Ba2YGaTe5 is a semiconductor whose band gap is around 1.08 eV. Sr2GaO3CuS is known to have a band gap of 2.43 eV. FeGa2.466Al0.534 and GaP0.5As0.5 have band gaps of 0.35 and 2.03 eV, respectively. The band gap in In0.8Ga1.2HgSe4 amounts to 1.89 eV. UPd2Ga has a band gap of 0 eV. It is a metal.